## H2O (I41/amd): Energy by which ice VIII (I41/amd) lies above ordinary hexagonal ice Ih (the proton-disordered counterpart of Cmc21 ice XI, not ice XI itself) at zero temperature and pressure; positive means ice VIII is the less stable
Measured results
value: 33 meV per H2O molecule